The gap is 4.5 eV for Ca2InSbO6, 2.0 eV for Sr2Cu(ClO)2, 1.75 eV for strontium orthoplumbate (Sr2PbO4), 3.25 eV for cerium orthoniobate (CeNbO4), 2.5 eV for RbAu(IO3)4, 4.14 eV for Sr2ZnTeO6, 8.3 eV for La2CaB10O19, 3.1 eV for Bi12TiO20, 1.92 eV for PbBi2O6 and 4.55 eV for Bi(BO2)3.